Some typical values of the band-gap energy are 4.01 eV for C8H22N2O20, 2.45 eV for CaMgZnN2, 4.5 eV for LaN5Si3, 3.79 eV for ThNCl, 1.8 eV for Hf3N4, 3.5 eV for MnSiN2, 5.88 eV for SrSi2O2N2, 3.02 eV for ZnGa2GeN4, 0 eV for CeN and 6.6 eV for BaSi2O2N2.